Laboratory data

[experimental] Fe (Fm-3m, film, (100) face): Effective spin moment per Fe atom at room temperature of uncapped fcc Fe(001) films thinner than 2 monolayers on Co/Cu(001); it falls with thickness, to about 2.2 muB at 2 to 3 monolayers and 0.7 muB at 4.5 to 8: value = 2.5 muB per Fe atom
[experimental] Sc(Al2Fe)4 (I4/mmm, powder, 4 K): Ordered Fe moment at 4 K in Sc1.1Fe3.9Al8, where excess Sc replaces 2.5% of the Fe on the 8f site (Sc-on-Fe antisites; double-cycloid antiferromagnetic order); lower than the 1.08 muB of nominally stoichiometric ScFe4Al8 powder: value = 0.87 muB per Fe atom